BiRu has no band gap: it is a metal.

The band gap of CuBiSCl₂ is 1.44 eV.

The band gap in LaBi₂ClO₄ amounts to around 2.79 eV.

The band gap in silver bismuth selenide (AgBiSe₂) amounts to about 0.6 eV.